ZnS0.5Te0.5 has a band gap of 2.36 eV.

How wide is the band gap in B2S3? It's around 3.7 eV.

Consider CsGaS3, which has a band gap of 2.78 eV.

Li2EuGeS4 is known to have a band gap of about 2.54 eV.

La5Cu6O4S7 and Cs2ZnGe3S8 have band gaps of 2.0 and 3.32 eV, respectively.

CeErS3 is a semiconductor with a band gap of 1.3 eV.

What is the band gap of NaMo6S8? It has none, as it is a metal.

For AgTlS2, $E_g$ = 1.1 eV.

Zn0.07Cd0.93S is characterized by a band gap of 2.5 eV.